Palladium disulfide (PdS2) possesses a bandgap of 0.7 eV.

Ag2SrGeS4 exhibits a bandgap of 1.73 eV.

Yttrium oxysulphide (E_g = 4.7 eV) is a wide-gap material.

SnS0.8Se1.2 is a semiconductor with a bandgap of 1.53 eV.